What is the bandgap of CeCu3Al2? It has none, as it is a metal. CeNiGe3 has no bandgap: it is a metal. The bandgap of CeCrGe3 is 0 eV, as it is metallic. CeRuSi is metallic, so its bandgap is 0 eV.